| Material | Eg (eV) |
|---|---|
| Sr2Sb2S3O2 | 2.44 |
| sulphur (S) | 2.6 |